NbBr5 has a 2.0 eV band gap.

The band gap of GdBrH2 is 2.66 eV.

The conduction band of BiOBr0.375I0.625 lies approximately 1.76 eV above its valence band.

Going from CsSnCl0.3Br2.7 to CuSe3Br, the band gap rises from 1.87 eV to 2.0 eV.

Take the band gap of TlBr to be 2.68 eV.